PbGeS3
Band gap: 2.57 eV

BaPb3
Band gap: 0 eV

Pb5Ge3O11
Band gap: 3.2 eV

PbTe0.55Se0.35S0.1
Band gap: 0.32 eV

Tl4PbI6
Band gap: 2.35 eV

Pb5Sb4S11
Band gap: 1.32 eV

PbGa4S7
Band gap: 3.08 eV

Pb2.2Sn0.8O4
Band gap: 2.5 eV

PbFe0.5Nb0.5O3
Band gap: 2.67 eV

Pb2NbO2(SeO3)2Cl
Band gap: 3.67 eV